| Crystal | Gap (eV) |
|---|---|
| YbSe | 1.35 |
| YbC6 | 0 |
| MgYb2S4 | 2.5 |
| YbAl2 | 0 |
| Pb3Yb | 0 |
| Na2Zn2S3 | 3.6 |
| CsZnDyTe3 | 2.12 |
| ZnAs2 | 0.92 |
| ZnGeGaN3 | 3.03 |
| Zn2NBr | 3.28 |